Ti4Co2O has no band gap: it is a metal.

Eg(Co2O3) = 1.8 eV.

Y2Ti2O5S2 and Y2GdSbO7 have band gaps of 1.9 and 2.44 eV, respectively.

GeO2 (rutile) has a band gap of around 4.68 eV.

How wide is the band gap in U3F12(H2O)? It's 3.8 eV.